For Cs2Mo12Se14, the band gap is zero. $E_g$(Bi2MoO6) = 2.7 eV. Mo3Ge is metallic, so its band gap is 0 eV. For GaMo3, the band gap is zero. For Bi4MoWO12, $E_g$ = 2.59 eV. LuMo6S8 has a band gap of 0 eV. It is a metal. The band gap is 4.4 eV in Rb2Ba(MoO4)2, against 3.22 eV in zinc molybdenum oxide (ZnMoO4). LiMo6Se8 is a metal, with no band gap. La2MoO6's band gap is approximately 3.65 eV.